Some typical values of the band gap are 1.65 eV for TiOBr, 3.1 eV for Ti0.95Sb0.05O2, 4.57 eV for Na2MoO4, 3.6 eV for NaSbO3, 2.25 eV for NaCu2O2, 3.65 eV for Pb4(BO3)2SO4, 2.58 eV for Ba3Sc2Ag2Se2O5, 3.16 eV for Co2GeO4, 1.91 eV for C8H22N2OBi2I8 and 4.46 eV for Ba2GdSbO6.